{"formula": "C (P63/mmc, graphite): G mode shift rate under hydrostatic pressure", "source": "experimental", "value [cm-1/GPa]": 4.6}
{"formula": "Ga2S3 (Cc, powder): Zero-pressure slope with hydrostatic pressure of the A'(10) Raman mode at 331 cm-1 (linear term of a quadratic fit; positive means it stiffens on compression)", "source": "experimental", "value [cm-1/GPa]": 5.4}